| Crystal | E_g (eV) |
|---|---|
| Cs4PbCl6 | 4.37 |
| CsF | 9.9 |
| Cs2SnI3Br3 | 1.43 |
| CsBaAsS4 | 2.91 |
| Cs2CdSn3Se8 | 2.16 |
| CsSn0.66Ge0.34Br3 | 1.9 |